Bandgap
- RuS1.95: 1.36 eV
- monostrontium ruthenate (SrRuO₃): 0 eV
- YRuO₃: 0.07 eV
- ruthenium diantimonide: 0.3 eV
- ruthenium diselenide: 0.9 eV
- ruthenium tetraphosphide: 0.38 eV